Zn0.33Cd0.67Se is known to have a bandgap of 1.99 eV. With a bandgap of approximately 2.5 eV, Zn0.07Cd0.93S is a semiconductor. CaCd₂P₂ is a semiconductor. Its bandgap is about 1.58 eV. Li₄CdSn₂S₇ is known to have a bandgap of about 2.59 eV.